compound	value (measured) [J/g]
Zr (P63/mmc): Size of the enthalpy of the transformation from the pressure-made omega phase back to hcp (alpha), per gram, at 425-470 degC and atmospheric pressure, in Zr with 50 at.% of its atoms replaced by Ti (magnitude only; whether heat is absorbed or released is not given)	2.8